TaV₂ is metallic, so its band gap is 0 eV. Tantalum dioxyfluoride (TaO₂F) exhibits a band gap of around 4.1 eV.